Cu3YTe3 is known to have a band gap of 0.72 eV.

It takes 0.71 eV to lift an electron across the band gap of CuInSnSe4.

Ca2CuO2Cl2 has a 2.04 eV band gap.

$E_g$(Cu2ZnSnS0.92Se3.08) = 1.19 eV.